Measured properties

[experimental] Lu5Rh6Sn18 (I41/acd, polycrystal, calorimetric): Debye temperature = 149 K
[experimental] SrCu2Sb2 (P4/nmm, CaBe2Ge2-type tetragonal, calorimetric): Debye temperature = 234 K
[experimental] Al1.01Co0.495Ni0.495 (Pm-3m, calorimetric): Debye temperature = 535 K
[experimental] CaMgSi2O6 (C2/c, elastic): Debye temperature = 668 K
[experimental] CuO (C2/c, calorimetric): Debye temperature = 390 K
[experimental] ThIrGe (Pnma, ceramic, TiNiSi-type orthorhombic, calorimetric): Debye temperature = 275 K
[experimental] YSbPt (F-43m, polycrystal, 92.4% dense, elastic): Debye temperature = 283 K
[experimental] Zr2Ni0.7Fe0.3 (I4/mcm, calorimetric): Debye temperature = 230 K
[experimental] NaCl (Fm-3m, elastic): Debye temperature = 321.2 K
[experimental] LuNi2B2C (I4/mmm, elastic, 77 K): Debye temperature = 409 K
[experimental] Sr2CuO3 (Immm, orthorhombic chain cuprate, calorimetric): Debye temperature = 448 K
[experimental] CaCu3(RuO3)4 (Im-3, polycrystal, calorimetric): Debye temperature = 451 K
[experimental] Ti2.115Ni2Sn0.885 (P42/mnm, 97.7% dense, calorimetric): Debye temperature = 373 K
[experimental] Mg2Sn (Fm-3m, elastic): Debye temperature = 340 K
[experimental] LuMgCu4 (F-43m, calorimetric): Debye temperature = 290 K
[experimental] NaAl0.985Ga0.015Si (P4/nmm, calorimetric): Debye temperature = 370 K
[experimental] TiNi2Sn (Fm-3m, calorimetric): Debye temperature = 290 K
[experimental] LaRh2As2 (P4/nmm, tetragonal CaBe2Ge2-type, calorimetric): Debye temperature = 300 K
[experimental] LaNi2P0.5Ge1.5 (I4/mmm, calorimetric): Debye temperature = 333.9 K
[experimental] PbGa6Te10 (P3221, ceramic, 98% dense, alpha, trigonal filled beta-Mn type, elastic, 298 K): Debye temperature = 167.2 K
[experimental] RuIn3 (P42/mnm, calorimetric): Debye temperature = 258 K
[experimental] KBi2 (Fd-3m, calorimetric): Debye temperature = 123.4 K
[experimental] Ba0.42Ni4Sb8.2Sn3.8 (Im-3, 98% dense, elastic): Debye temperature = 266 K
[experimental] BaGaGe (P63/mmc, polycrystal, calorimetric): Debye temperature = 263 K